When Eu (Im-3m) is measured, the shear modulus is 7.9 GPa.
When Zn (P63/mmc, 295 K) is measured, the shear modulus is 40 GPa.
Researchers measured ZrSiO4 (I41/amd, zircon, 293 K) and found that its shear modulus is 98 GPa.
When NiO (R-3m, 298 K) is measured, the shear modulus is 91 GPa.